How wide is the bandgap in strontium monoselenide (SrSe)? It's 3.81 eV. Silver aluminium selenide is a semiconductor whose bandgap is 2.55 eV.